Table 9. Gap of some solids
Material	$E_g$ (eV)
K2Hg3Sn2S8	2.4
Hg3In2Te6	0.72
HgS	2.0
HoMnO3	1.35
Ho3GaS6	3.03
BiI3	1.7
AgBiI4	1.72
AgIO4	1.69
NaAu(IO3)4	2.6
TlI	2.8